What is the gap of CsMgI3? It is about 4.8 eV. CsCdSmSe3 is characterized by a gap of around 2.47 eV. The conduction band of Cs2Sb2Sn3S10 lies 2.34 eV above its valence band. The valence and conduction bands of CsGeB3O7 are separated by 5.76 eV. The accepted value for the gap of CsCuBr3 is around 1.8 eV. The accepted value for the gap of Cs2NaYI6 is 3.65 eV.